Li₂La₂Ti₃O₁₀'s band gap is 3.64 eV. CaRuO₃ has a band gap of 0 eV. It is a metal. The band gap of Lu₃Al₅O₁₂ is 7.0 eV. The band gap of SnO is 0.7 eV. It takes approximately 1.8 eV to lift an electron across the band gap of CuBi(WO₄)₂. The valence and conduction bands of BiOBr are separated by around 2.75 eV.